Measured properties

| composition | formation enthalpy [kJ/mol], measured |
|---|---|
| Mg2Sn (Fm-3m) | -75 |